Ir4Sc5Si10
Band-gap energy: 0 eV

La3Ir3O11
Band-gap energy: 0.06 eV

Ir3La7
Band-gap energy: 0 eV

IrAsSb
Band-gap energy: 0.4 eV

Ca3Ir4Sn13
Band-gap energy: 0 eV

Nb0.6Ir0.4
Band-gap energy: 0 eV